Reported measurements

Q: What bulk modulus has been measured for ThC0.95 (Fm-3m, powder, rock salt (B1), 300 K)?
A: 147 GPa.

Q: What bulk modulus has been measured for Fe2NiO4 (Fd-3m)?
A: 198 GPa.

Task: give the experimental result for FeSe (Cmme, powder, 16 K).
Answer: bulk modulus 31 GPa

Q: What bulk modulus has been measured for Ni(CN)2 (I41/amd, powder)?
A: 12 GPa.

Task: give the experimental result for Ir (Fm-3m, powder, fcc, 300 K).
Answer: bulk modulus 341 GPa

Q: What bulk modulus has been measured for Ti0.615V0.385 (Im-3m, 298 K)?
A: 117 GPa.

Task: give the experimental result for Mg0.90Fe0.10O (Fm-3m, 300 K).
Answer: bulk modulus 159 GPa

Q: What bulk modulus has been measured for Ti0.126Mo0.865C0.009 (Im-3m, 295 K)?
A: 243 GPa.

Task: give the experimental result for YS (Fm-3m).
Answer: bulk modulus 97 GPa

Task: give the experimental result for MnAs (P63/mmc).
Answer: bulk modulus 29 GPa

Task: give the experimental result for NiO (R-3m, 298 K).
Answer: bulk modulus 174 GPa

Task: give the experimental result for YCu (Pm-3m).
Answer: bulk modulus 70 GPa

Task: give the experimental result for CaMnO3 (Pnma, powder, orthorhombic perovskite, 300 K).
Answer: bulk modulus 195 GPa

Q: What bulk modulus has been measured for Cu2MnHf3S8 (Fd-3m, 298 K)?
A: 55 GPa.

Task: give the experimental result for Mg(OH)2 (P-3m1, powder, brucite (CdI2-type, trigonal), 300 K).
Answer: bulk modulus 40 GPa

Task: give the experimental result for WP2 (Cmc21).
Answer: bulk modulus 234 GPa